Some typical values of the band gap are 1.5 eV for bismuth selenobromide, 0.78 eV for copper germanium selenide, 2.11 eV for EuAgSeF, 0.31 eV for MnSb2Se4, 2.4 eV for silicon(IV) selenide (SiSe2), 0.76 eV for SnSe0.9Te0.1, 5.4 eV for KSc(SeO3)2, 1.16 eV for germanium selenide (GeSe), 1.49 eV for Nb3Se5Cl7 and 1.6 eV for Tl4GeSe4.